BaCu₃GaS₄ is known to have a band gap of 2.2 eV. Take the band gap of tricopper nitride (Cu₃N) to be 1.75 eV. Take the band gap of Sr₂ZnCu₂(SeO)₂ to be 2.16 eV. CsCuCe₂S₆ has a band gap of 2.0 eV. Another example is gadolinium cuprate (Gd₂CuO₄), with a band gap of 1.41 eV. CuSe₂Cl is a semiconductor whose band gap is approximately 1.45 eV.